Mg2Ge0.6Si0.4
Band gap: 0.75 eV

Na₂SrGeS₄
Band gap: 3.8 eV

Ca₆SiGeO₂
Band gap: 0.84 eV

Ag₆Ge₁₀P₁₂
Band gap: 0.76 eV